Values from experiment

Researchers measured H5C2N3O3 (Cc, 77 K) and found that its unit cell is 8.42 Å³ per atom.
Researchers measured NaLiCO3 (P-6m2) and found that its unit cell is a = 8.22 Å, c = 3.27 Å, 10.63 Å³ per atom.
When ReB2 (P63/mmc, powder) is measured, the unit cell is c = 7.477 Å.
When H9C3SN4O3 (P-1, 100 K) is measured, the unit cell is 9.19 Å³ per atom.
When C8H4Cl2CuN2S4 (C2/m, 298 K) is measured, the unit cell is 14.65 Å³ per atom.
Researchers measured C10H22I2N10NiS2 (P-1, 293 K) and found that its unit cell is 11.68 Å³ per atom.
Researchers measured CsSn2Br5 (I4/mcm) and found that its unit cell is a = 8.483 Å, c = 15.28 Å.
Researchers measured LiAuF4 (P2/c) and found that its unit cell is 12.87 Å³ per atom.
When Hg3PClO4 (P213) is measured, the unit cell is a = 8.291 Å, 15.83 Å³ per atom.
When Ba2In13Ir4 (Cmc21, 293 K) is measured, the unit cell is a = 4.486 Å, b = 29.052 Å, c = 13.687 Å, 23.47 Å³ per atom.
When Sn0.25Pb0.75Bi4Te7 (P-3m1) is measured, the unit cell is a = 4.415 Å, c = 23.914 Å.
Researchers measured Gd2CuO4 (I4/mmm) and found that its unit cell is a = 3.89 Å, c = 11.8 Å, 12.75 Å³ per atom.
Researchers measured C6H11O10N3Cl2 (P-1, 115 K) and found that its unit cell is 10.13 Å³ per atom.
When C6ON4 (P21/c, 100 K) is measured, the unit cell is 14.86 Å³ per atom.
Researchers measured LuClO (R-3m, powder) and found that its unit cell is a = 3.709 Å, c = 27.779 Å.
Researchers measured C34H44N2S2 (P-1, 100 K) and found that its unit cell is a = 5.6 Å, b = 11.4 Å, c = 11.92 Å.
Researchers measured EuPd2Sn4 (Pnma, powder, orthorhombic NdRh2Sn4-type (oP28), Pnma setting) and found that its unit cell is b = 4.6 Å, c = 7.284 Å.
Researchers measured YCu5.63Ga6.37 (I4/mmm, 298 K) and found that its unit cell is a = 8.61 Å, c = 5.172 Å.
Researchers measured H6C3NO (Pnma, 130 K) and found that its unit cell is a = 8.86 Å, b = 15.025 Å, c = 5.895 Å, 8.92 Å³ per atom.
When LaCrO3 (R-3c) is measured, the unit cell is a = 5.53 Å, c = 13.354 Å, 11.79 Å³ per atom.
When NbCuGa (P63/mmc) is measured, the unit cell is a = 5.013 Å, c = 8.072 Å.
Researchers measured Ba2Cu(PO4)2 (C2/m) and found that its unit cell is a = 12.16 Å, b = 5.133 Å, c = 6.885 Å.
Researchers measured Fe1.95Co0.05MnSi (Fm-3m, L2_1 full Heusler, 300 K) and found that its unit cell is a = 5.663 Å.
Researchers measured Ca (Fm-3m, 299 K) and found that its unit cell is a = 5.588 Å, 43.63 Å³ per atom.